Some typical values of the band gap are 0.9 eV for iron diselenide, 4.39 eV for Cd3Se3O10, 2.1 eV for Hg3AsSe4Br and 0 eV for ThAsSe.